Experimental results

- CeAgAs2 (Pbcm): unit cell (measured) a = 5.785 Å, b = 21.066 Å, c = 5.759 Å, 21.93 Å³ per atom
- C4H4N2O (P-1, 295 K): unit cell (measured) 9.27 Å³ per atom
- Mn2.8Ni0.2In (P-43m, cubic gamma-brass structure, 300 K): unit cell (measured) a = 9.386 Å
- K2NiP2 (Cmcm): unit cell (measured) a = 6.43 Å, b = 13.648 Å, c = 5.644 Å, 24.76 Å³ per atom
- Eu2CdAs2 (Cmc21): unit cell (measured) a = 4.442 Å, b = 16.847 Å, c = 7.498 Å
- SnO2 (P42/mnm): unit cell (measured) a = 4.737 Å, c = 3.186 Å, 11.92 Å³ per atom
- KGdS2 (R-3m, 303 K): unit cell (measured) a = 4.072 Å, c = 21.901 Å, 26.20 Å³ per atom
- SrPt2Si2 (P4/nmm, 293 K): unit cell (measured) a = 4.291 Å, c = 9.904 Å
- Mn3CoSi (P213): unit cell (measured) a = 6.26 Å
- Al0.56Zn0.44 (Fm-3m, 295 K): unit cell (measured) a = 4.009 Å
- BaSnO3 (Pm-3m, powder): unit cell (measured) a = 4.117 Å
- Na5ReO6 (C2/m): unit cell (measured) a = 5.688 Å, c = 5.607 Å